Consider Ba5(BO3)3F, which has a bandgap of 5.3 eV.

What is the bandgap of cobalt monoboride? It has none, as it is a metal.

With a bandgap of approximately 1.9 eV, magnesium heptaboride is a semiconductor.

B4NdRh4 has no bandgap: it is a metal.